Energy gap
- MgO: 7.8 eV
- MgF2: 12.2 eV
- Li2MgSnSe4: 2.62 eV
- Mg(ScS2)2: 3.0 eV